TlCl
Bandgap: 3.2 eV

Cs2NaBiCl6
Bandgap: 3.42 eV

Cs2In2Cl6
Bandgap: 3.0 eV

BiOCl
Bandgap: 3.22 eV

CsPbBr1.5Cl1.5
Bandgap: 2.72 eV

Sr2ZnO2Cl2
Bandgap: 3.66 eV